Measured properties

Rb3Mn2Cl7 (I4/mmm) by measurement -> unit cell a = 5.05 Å, c = 26.14 Å, 27.8 Å³ per atom
V2WO6 (P42/mnm) by measurement -> unit cell a = 4.62 Å, c = 8.89 Å, 10.5 Å³ per atom
Cs2Ti0.36Sn0.64I6 (Fm-3m) by measurement -> unit cell a = 11.57 Å
Ba3Fe2WO9 (P63/mmc, 6-layer polytype, 295 K) by measurement -> unit cell a = 5.76 Å, c = 14.1 Å
Co1.667Ni1.333Sn2S2 (R-3m) by measurement -> unit cell a = 5.4 Å, c = 13.2 Å
C4H2CuN2S2 (P42/mmc, 100 K) by measurement -> unit cell a = 6.82 Å, c = 16.56 Å, 17.5 Å³ per atom
ScAuSi (P-6m2) by measurement -> unit cell a = 4.21 Å
Rb8AlAu3O4 (P212121) by measurement -> unit cell a = 10.43 Å, b = 12.97 Å, c = 13.2 Å, 27.9 Å³ per atom
H7C2N (P21/c, 180 K) by measurement -> unit cell 8.2 Å³ per atom
Pr2Fe2S2O3 (I4/mmm, powder) by measurement -> unit cell a = 4.01 Å
Na2AgAs (C2221) by measurement -> unit cell a = 7.36 Å, b = 8.79 Å, c = 5.59 Å, 22.6 Å³ per atom
BaAl2Si2 (Pnma, 90 K) by measurement -> unit cell a = 10.08 Å, b = 4.23 Å, c = 10.87 Å, 23.2 Å³ per atom
V3Pt (Pm-3m) by measurement -> unit cell a = 3.92 Å, 15.0 Å³ per atom
LiCa2InGe2 (Pnma, 223 K) by measurement -> unit cell a = 7.25 Å, b = 4.44 Å, c = 16.9 Å, 22.7 Å³ per atom
AgMnO4 (P21/c) by measurement -> unit cell a = 5.64 Å
AsCl3F6 (P21/c, 130 K) by measurement -> unit cell 18.0 Å³ per atom
Sn (I4/mmm) by measurement -> unit cell a = 3.18 Å, c = 5.83 Å, 29.5 Å³ per atom
Cu3Sb0.88Ge0.12Se4 (I-42m, 97.5% dense) by measurement -> unit cell a = 5.64 Å, c = 11.24 Å
Cr2CuSe4 (Fd-3m, 293 K) by measurement -> unit cell a = 10.34 Å, 19.7 Å³ per atom
Cs2HgBr4 (Pnma) by measurement -> unit cell a = 10.24 Å, b = 7.92 Å, c = 13.88 Å, 40.2 Å³ per atom
Cs4Th2P5Se17 (P21/c, 223 K) by measurement -> unit cell 31.5 Å³ per atom
NOHS2O7 (P21/c) by measurement -> unit cell a = 7.4 Å, b = 10.48 Å, c = 8.31 Å
Hf6NiSb2 (P-62m) by measurement -> unit cell a = 7.66 Å, c = 3.62 Å
GdCo3B2 (P6/mmm, polycrystal) by measurement -> unit cell a = 5.07 Å, c = 3.02 Å
C14H10NOS (P21/c, 123 K) by measurement -> unit cell 10.1 Å³ per atom
YMnO3 (Pnma, powder, orthorhombic perovskite, Pbnm setting) by measurement -> unit cell a = 5.26 Å, b = 5.84 Å, c = 7.36 Å
Ba3SbN (P63/mmc, powder) by measurement -> unit cell a = 7.53 Å, c = 6.64 Å
H6C4SN2O4 (P-1, 100 K) by measurement -> unit cell 9.5 Å³ per atom
TmCo3B2 (P6/mmm) by measurement -> unit cell a = 4.99 Å, c = 3.02 Å, 10.9 Å³ per atom
Li4CuTeO6 (C2/m, 295 K) by measurement -> unit cell a = 5.27 Å, b = 8.79 Å, c = 5.23 Å
K3V5O14 (P31m, 100 K) by measurement -> unit cell a = 8.7 Å, c = 4.94 Å, 14.7 Å³ per atom
RbAu (Pm-3m) by measurement -> unit cell a = 4.1 Å